Eg(Cs5Cu3Cl6I2) = 3.74 eV.

CuAlBr3Cl has a 4.39 eV bandgap.

CsPbBr2Cl is a semiconductor whose bandgap is about 2.57 eV.

The accepted value for the bandgap of TiOCl is 1.8 eV.